Cs2NaLa0.995Ce0.005Br6 is characterized by a band gap of approximately 5.95 eV.

The band gap of cesium bismuthide (Cs3Bi) is 0.5 eV.

Consider CsPbBr2Cl, which has a band gap of approximately 2.57 eV.

Cs2Sn2IBr5 ($E_g$ = 1.71 eV) is a semiconductor.

How wide is the band gap in CsBa2Nb3O10? It's 3.25 eV.

Cesium chloride (CsCl) exhibits a band gap of 8.3 eV.

The band gap of Cs4MnSb2Cl12 is approximately 2.98 eV.

Cs2InAgBr6 exhibits a band gap of 2.36 eV.

With a band gap of about 2.11 eV, Cs3(Sb0.43Bi0.57)2Br9 is a semiconductor.

CsCuS6 ($E_g$ = 2.2 eV) is a semiconductor.